| Crystal | $E_g$ (eV) |
|---|---|
| Zr3Tl | 0 |
| TlSbP2Se6 | 1.68 |
| Tl4GeS4 | 2.1 |
| Tl4GeSe4 | 1.6 |
| thulium monotelluride (TmTe) | 0.3 |
| thulium (Tm) | 0 |